Take the band gap of K2Mg0.5Zn2.5Se4 to be 3.06 eV. What is the band gap of SbSeI? It is about 1.7 eV. The conduction band of KTbSe₄ lies approximately 1.65 eV above its valence band. ZnSe0.5Te0.5's band gap is 2.3 eV. Eg(FeSe₂) = 0.9 eV. CsHgYSe₃ is a semiconductor whose band gap is approximately 2.54 eV. For SiSe₂, the band gap is 2.4 eV. The band gap in Cu₂CdGeSe₄ amounts to 1.2 eV. AgIn₅Se₈ is a semiconductor with a band gap of 1.1 eV. Another example is Ba₃Sc₂Cu₂Se₂O₅, with a band gap of approximately 3.09 eV.